Sm2CuO4 has a 1.2 eV band gap.

It takes approximately 0.78 eV to lift an electron across the band gap of Cu2GeSe3.

Cu3ScS3 is a semiconductor whose band gap is 1.86 eV.

With a band gap of approximately 2.41 eV, Ba3ScInO5Cu2S2 is a semiconductor.